NaCu2O2 possesses a band gap of about 2.25 eV.

Lu2SiO5 is characterized by a band gap of around 6.6 eV.

BaTi2O5 has a 3.4 eV band gap.

The accepted value for the band gap of Sn(IO3)4 is around 3.96 eV.

The band gap in Gd4Ti(SeO)4 amounts to 0.38 eV.

Take the band gap of SmFeO3 to be 2.06 eV.